Some typical values of the band gap are 0.99 eV for AgIn5Te8 (alloy), 1.8 eV for Ag2GeO3, 0 eV for Ag4Ge and 3.55 eV for TaAgSe2O7.